| Crystal | Band gap (eV) |
|---|---|
| K₂Au₂SnS₄ | 2.78 |
| RbSnAsS₅ | 2.07 |